Some typical values of the band gap are 3.28 eV for DyCrO3 and 2.5 eV for CdDy2S4.